Values from experiment

## Al2Cu (I4/mcm, 4.2 K)
Experimental results
shear modulus: 41.4 GPa

## Ti (P63/mmc)
Experimental results
shear modulus: 46 GPa

## MgB2 (P6/mmm, polycrystal, 295 K)
Experimental results
shear modulus: 115.6 GPa

## Mn2SiO4 (Pnma)
Experimental results
shear modulus: 54.6 GPa

## NiF2 (P42/mnm)
Experimental results
shear modulus: 45.2 GPa

## Yb2Si2O7 (C2/m)
Experimental results
shear modulus: 62 GPa

## CePO4 (P21/c, polycrystal)
Experimental results
shear modulus: 58 GPa

## V0.9375Co0.0625 (Im-3m)
Experimental results
shear modulus: 52.5 GPa

## SiC (F-43m, zinc blende (3C, beta))
Experimental results
shear modulus: 192 GPa

## KNaNb2O6 (Amm2, 98% dense)
Experimental results
shear modulus: 45.47 GPa

## Cu (Fm-3m)
Experimental results
shear modulus: 47.3 GPa

## Fe (Im-3m, polycrystal)
Experimental results
shear modulus: 81.2 GPa

## CaGeO3 (Pnma)
Experimental results
shear modulus: 109.5 GPa

## C (Fd-3m)
Experimental results
shear modulus: 534 GPa

## Ca3Al2Si3O12 (Ia-3d, nanostructure, cubic garnet, 300 K)
Experimental results
shear modulus: 104 GPa

## Ti (P63/mmc)
Experimental results
shear modulus: 43.4 GPa

## Sr0.95Ca0.05TiO3 (Pm-3m)
Experimental results
shear modulus: 112.6 GPa

## Al2O3 (R-3c)
Experimental results
shear modulus: 159.1 GPa

## VPd3 (Fm-3m)
Experimental results
shear modulus: 68.5 GPa

## Sm2O3 (C2/m, polycrystal)
Experimental results
shear modulus: 54.8 GPa

## MgCO3 (R-3c)
Experimental results
shear modulus: 69.9 GPa

## Sr3GaSb3 (P21/c, polycrystal, 98% dense, 300 K)
Experimental results
shear modulus: 22.3 GPa

## Ho (P63/mmc)
Experimental results
shear modulus: 26.3 GPa

## BaBi1.98Sm0.02Nb2O9 (I4/mmm)
Experimental results
shear modulus: 48.45 GPa